| Material | Eg (eV) |
|---|---|
| Eu(MgBi)2 | 0.3 |
| EuScCuS3 | 1.63 |
| EuO | 1.12 |
| Be13Eu | 0 |
| Sr2SnS3F2 | 3.06 |
| Sn3PO5F | 3.62 |
| Zn2NF | 2.8 |
| NiF2 | 9.0 |
| NH4Be2BO3F2 | 8.12 |
| BaCuSF | 3.2 |